Measured properties

compound, source, Curie temperature [K]
"YCo4B (P6/mmm, by magnetometry, on a polycrystal)", experimental, 380
"GdNi3 (R-3m, by AC susceptibility, on a polycrystal)", experimental, 115